Tantalum diboride is a metal (Eg = 0 eV).

Calcium boride (CaB6) (Eg = 1.0 eV) is a semiconductor.

The band gap of KB3P2S10 is 3.49 eV.

Consider Pb2BO3Br, which has a band gap of approximately 3.33 eV.